Laboratory data

When VAg2PO6 (C2/m, by magic-angle spinning NMR, for V) is measured, the NMR shielding span is 653.1 ppm.
When SnPHO3 (Cc, by ¹¹⁹Sn NMR, for Sn) is measured, the NMR shielding span is 1145 ppm.